Measured properties

formula & method & nanoindentation hardness [GPa] \\
\hline
Nb0.735Co2.265 (P63/mmc, load 0.04 N) & experiment & 13.4 \\
GaN (P63mc, (0001) face, load 0.01 N) & experiment & 19.2 \\
Al2Cu (I4/mcm, polycrystal, load 0.1 N, 295 K) & experiment & 7.05 \\
Ti0.04V0.96C (Fm-3m, load 0.006 N) & experiment & 29.3 \\
TaN (Fm-3m, film, (001) face) & experiment & 30.9 \\
ZrN (Fm-3m, film) & experiment & 22.7 \\
Mo (Im-3m, (100) face) & experiment & 2.22 \\
Ti0.49Ta0.49V0.02C (Fm-3m, load 0.006 N) & experiment & 30.9 \\